Vanadium carbide is a metal, with no band gap.

The band gap in cysteine (C3H7NO2S) amounts to 4.68 eV.

The band gap in tetraboron carbide (B4C) amounts to 2.09 eV.

Bi2O2NCN exhibits a band gap of around 1.8 eV.

V8C7 has a band gap of 0 eV. It is a metal.

Take the band gap of CuH3C4IN to be approximately 2.28 eV.

Another example is Hg(CNO)2, with a band gap of around 4.4 eV.

Cr23C6 is a metallic conductor, and has no band gap.

The band gap of FeC2(SN)2 is about 3.2 eV.

KSrCO3F is known to have a band gap of 6.36 eV.